Another example is K2Zn3Se4, with an energy gap of 3.0 eV. The energy gap of K4Nb6O17 is approximately 3.3 eV. K3Ta2AsS11's energy gap is 2.21 eV. What is the energy gap of K0.5Bi0.5TiO3? It is approximately 3.01 eV. The energy gap of KHgC4 is 0 eV, as it is metallic. KC8 has an energy gap of 0 eV. It is a metal. The energy gap is 2.07 eV in Na0.2K0.8AsSe2, against 0.95 eV in KMnCuTe2. KBiS2 (alloy) is a semiconductor whose energy gap is approximately 1.23 eV. The conduction band of Na2KSb lies 1.0 eV above its valence band.